- Se (R-3m, powder, 295 K): Linear compressibility -(1/a)da/dP along the hexagonal a axis of beta-Po-type Se between 121.5 and 148 GPa (negative: a lengthens as pressure rises): value (lab-measured) -0.29 1/TPa
- BaTiO3 (R3m, powder, along c, 175 K): Median linear compressibility -(1/L)dL/dP of the rhombohedral phase along the polar [111] axis (hexagonal c) under hydrostatic pressure up to 2.5 GPa at 175 K; positive means contraction (uncertainty 0.21): value (lab-measured) 2.74 1/TPa